| compound | unit cell, lab-measured |
|---|---|
| C10H10FeN4O10 (P-1, 298 K) | 10.39 Å³ per atom |
| NaB(HO)4 (P21/c) | c = 5.886 Å |
| SrNb8O14 (Pbam) | a = 9.257 Å, b = 10.301 Å, c = 5.954 Å, 12.34 Å³ per atom |
| NiCr2O4 (I41/amd, powder, tetragonal distorted spinel, 100 K) | a = 5.79 Å, c = 8.546 Å |